Experiments find that LuMn6Sn6 (P6/mmm, for Mn, 2 K) has an ordered moment of 2.14 μB.

Experiments find that Fe(IO3)3 (P63, powder, for Fe, 1.6 K) has an ordered moment of 4.08 μB.

Experiments find that LiCrO2 (R-3m, for Cr) has an ordered moment of 2.68 μB.

Experiment gives FeH (P63/mmc, powder, for Fe) an ordered moment of 2.2 μB.

Experiment gives HoNiSn (Pnma, for Ho, 1.4 K) an ordered moment of 8.5 μB.

Experiments find that Fe2GeO4 (Fd-3m, the largest amplitude of a modulated moment, at 1.8 K, by neutron diffraction, on a powder, for Fe) has an ordered moment of 4.05 μB.

Experiments find that HoAl2 (Fd-3m, for Ho) has an ordered moment of 8.6 μB.

Experiment gives CaMnGe2O6 (C2/c, for Mn, 1.4 K) an ordered moment of 4.1 μB.

Experiments find that Sr2MnO2Cu1.5Se2 (I4/mmm, for Mn) has an ordered moment of 4.1 μB.

Experiment gives YMgCo4 (F-43m, for Co) an ordered moment of 1 μB.

Experiments find that Gd3BWO9 (P63, for Gd, along c, 0.4 K) has an ordered moment of 6.78 μB.

Experiments find that BaFeO2.5 (P21/c, powder, monoclinic vacancy-ordered perovskite, for Fe, 300 K) has an ordered moment of 3.8 μB.

Experiment gives NiMnSb (F-43m, for Mn) an ordered moment of 3.85 μB.

Experiment gives KRuO4 (I41/a, estimated from a single weak magnetic reflection, at 3.5 K, by neutron diffraction, on a powder, for Ru) an ordered moment of 0.57 μB.

Experiment gives HoFe9Mo3 (I4/mmm, for Ho, 6 K) an ordered moment of 6.4 μB.

Experiments find that Fe2Mo3O8 (P63mc, powder, hexagonal polar, for Fe, 1.7 K) has an ordered moment of 4.61 μB.

Experiments find that SrMn0.9Zn0.1Sb2 (Pnma, doped, orthorhombic Pnma, for Mn) has an ordered moment of 3.9 μB.

Experiments find that La2ZnIrO6 (P21/c, powder, monoclinic double perovskite, for Ir, 1.8 K) has an ordered moment of 0.87 μB.

Experiment gives Mn3AgN (Pm-3m, at 4.2 K, for Mn) an ordered moment of 3.1 μB.

Experiment gives CrSbS3 (Pnma, powder, for Cr) an ordered moment of 2.37 μB.

Experiments find that Tb2Sn2O7 (Fd-3m, give or take 0.1, at 0.1 K, by neutron diffraction, on a powder, for Tb) has an ordered moment of 5.9 μB.

Experiment gives Mn(SbO2)2 (P42/mbc, powder, for Mn, 5 K) an ordered moment of 4.32 μB.

Experiment gives Eu2Si5N8 (Pmn21, for Eu, 4.5 K) an ordered moment of 7 μB.

Experiments find that Co3Sn2S2 (R-3m, roughly, at 8 K, by neutron diffraction, on co-aligned single crystals, for Co) has an ordered moment of 0.28 μB.